Some typical values of the energy gap are 1.86 eV for Ba2ThCu2S5, 2.73 eV for C22H22N2O2S2, 3.1 eV for Cs4GeP4S12, 0.22 eV for Hf3Fe(CuS4)2, 1.2 eV for RhAsS and 2.12 eV for P2Pd3S8.